{"formula": "FeTe2 (Pnnm): Cubic lattice constant a of FeTe2 in the pyrite structure (Pa-3, four formula units per cell), made at high pressure, in place of the usual marcasite Pnnm structure. It is the lattice constant itself, not a change; the measured Pnnm cell listed beside it is 5.275 x 6.269 x 3.872 A (two formula units)", "source": "experimental", "value [A]": 6.2937}
{"formula": "SnO2 (P42/mnm, film): Mean Pt-O bond length of six-coordinate Pt on the Sn site in rutile Sn0.773Pt0.227O2 at 303 K (uncertainty 0.02 A; Sn-O in the same film is 2.05 A)", "source": "experimental", "value [A]": 2.01}
{"formula": "Sr2TiO4 (I4/mmm, film, 200 nm): Out-of-plane lattice constant c of an epitaxial (001) Sr2TiO4 film on LSAT, with a compressive biaxial in-plane misfit of about 0.4% (substrate a = 3.869 A against 3.883 A for Sr2TiO4); uncertainty 0.03 A", "source": "experimental", "value [A]": 12.63}
{"formula": "In (I4/mmm, powder, 78 K): Lattice constant a of the face-centred tetragonal cell (√2 times the a of the body-centred I4/mmm cell) of indium with 11.003 at.% Pb, at 78 K", "source": "experimental", "value [A]": 4.567}
{"formula": "In3S4 (Fd-3m, film): Mean V-S bond length around V substituting for In (assigned to the 6-fold site) in cubic spinel α-In2S3 (In-deficient In3S4) with 5.7 at.% V of all atoms, grown at 400 °C; the host's 6-fold In-S bond is about 2.64 Å", "source": "experimental", "value [A]": 2.481}
{"formula": "K2SnCl6 (Fm-3m, powder): In-plane lattice constant a of tetragonal P4/mnc K2SnCl6 (corresponds to cubic a divided by sqrt 2)", "source": "experimental", "value [A]": 7.06}
{"formula": "Ni (Fm-3m): Nearest-neighbour interatomic distance in cubic Ni with 20 at.% Mn; the same distance, within 0.01 A, was found with 25 at.% Mn", "source": "experimental", "value [A]": 2.53}
{"formula": "MnO2 (Pnma, powder): Lattice constant c (repeat along the octahedral chains) of MnO2 in the Pnnm (CaCl2-type) structure, measured under a pressure of 7.3 GPa; this phase forms from rutile-type MnO2 above about 0.3 GPa", "source": "experimental", "value [A]": 2.862}